Band gap
- AgSbO3 (ilmenite): 2.4 eV
- BaIrO3: 0.15 eV
- Bi3O4Cl: 2.8 eV
- Sr(RuO3)2: 0.4 eV
- Fe2TiO4: 2.12 eV
- Dy2Mo2O7: 0.17 eV